Take the band gap of Ag2In2GeSe6 to be approximately 1.55 eV. $E_g$(Ga0.75In0.25Sb) = 0.5 eV.